The band gap is 0 eV for PtSn, 0 eV for Sn₃Sb₂, 3.9 eV for SnCl₂, 1.53 eV for SnS0.83Se1.17, 2.83 eV for BiSnSbO₆ and 1.79 eV for Tl0.8In0.8Sn0.2Se2.